Another example is LaFS0.81Se0.19, with a band gap of about 2.53 eV.

LaCo9Si4 is metallic, so its band gap is 0 eV.

It takes around 1.26 eV to lift an electron across the band gap of La2PbSe4.

Al2La has no band gap: it is a metal.